The band-gap energy is 2.95 eV for silver aluminium oxide (AgAlO2), 3.72 eV for alane, 0 eV for Yb2AlSi2, 10.4 eV for LiSAF, 0 eV for MnAl6 and 0 eV for titanium trialuminide.